Sb1.97Cr0.03Te3 is a narrow-gap material. Its band gap is 0.17 eV. HoNiSb exhibits a band gap of 0.15 eV. What is the band gap of Sr(SbO₃)₂? It is about 5.0 eV. Sb₄Br₂O₅ has a wider band gap (3.4 eV) than Pb₉Sb₂₂S₄₂ (1.48 eV). CaFe₄Sb₁₂ has a band gap of 0 eV. It is a metal.